Pd₃Bi₂Se₂ has no band gap: it is a metal. Pd₃Sn₂ is a metal, with no band gap. InPd has a band gap of 0 eV. It is a metal. For PdGa₅, the band gap is zero. For TaPdTe₅, the band gap is zero. YPd₃ has no band gap: it is a metal.